CuAlBr2Cl2 has a bandgap of approximately 4.39 eV.

How wide is the bandgap in La2CuSbS5? It's about 2.06 eV.

Take the bandgap of SrNdCuS3 to be 1.94 eV.

The valence and conduction bands of RbHfCuSe3 are separated by 1.2 eV.